La3Pd4Si4
Band gap: 0 eV

LaY
Band gap: 0 eV

lanthanum(III) molybdate
Band gap: 3.6 eV

La3WO6Cl3
Band gap: 3.84 eV